For caesium antimony chloride, E_g = 3.0 eV.

The band gap in PbBiO₂Cl amounts to 2.55 eV.

For Bi₂ClIO₂, E_g = 1.86 eV.

Mercuric chloride is characterized by a band gap of 4.4 eV.

Consider CsPb2Cl1.77Br3.23, which has a band gap of 3.91 eV.

Iron oxychloride (FeOCl)'s band gap is 1.9 eV.

Another example is hafnium chloronitride (HfNCl), with a band gap of 3.5 eV.

CsTl0.9Cl3 and Cs3Sb1.86Bi0.14Cl9 have band gaps of 2.5 and 2.88 eV, respectively.

Another example is Cs₄MnSb₂Cl₁₂, with a band gap of 2.98 eV.